VAl(TeO4)2 ($E_g$ = 2.9 eV) is a semiconductor.

Take the band gap of Li2HfTeO6 to be 3.98 eV.

ZrGeTe4 is known to have a band gap of approximately 0.5 eV.

The accepted value for the band gap of Zn2Te3O8 is 3.75 eV.